Gap
- Ba3Lu4O9: 5.64 eV
- NaYbO2: 4.5 eV